Some typical values of the band gap are 3.5 eV for KBa₂Ta₃O₁₀, 4.4 eV for SrTa₂O₆ (orthorhombic), 0.92 eV for Ba₂TbBiO₆ and 1.87 eV for Nd₄Se₃O₄.